Ce6Si4S17 is a semiconductor whose band gap is 2.56 eV.

What is the band gap of Ce(AgGe)2? It has none, as it is a metal.